Table 5. Forbidden gap of some solids
Material	Eg (eV)
RbAu(IO3)4	2.5
bismuth sulfide iodide (BiSI)	1.63
SnSe0.67S0.3I0.03	0.97
indium monobromide (InBr)	2.13
Sr2InSbO6	4.2
barium indate (Ba2In2O5)	2.94